The gap of BiCuSO is 1.07 eV.

BiTeI is known to have a gap of 0.38 eV.

For BiCu, the gap is zero.

The accepted value for the gap of KBiP2S6 is about 2.3 eV.

Consider Ag2BiO3, which has a gap of approximately 1.25 eV.

How wide is the gap in Ca4Bi6O13? It's around 2.82 eV.